Table 1. Gap of some solids
Material	E_g (eV)
CsMoO3(IO3)	3.1
Cs2Tl2Cl6	2.5
CsBe2BO3F2	8.23
C4H19Cs19Hg7N4Se19	2.1
CsB3O5	7.42
CsCu5Se3	1.4
Cs2Ga2Se5	2.08
CsZnAgS2	2.12
CsVO3	3.1
CsTi0.5W1.5O6	3.5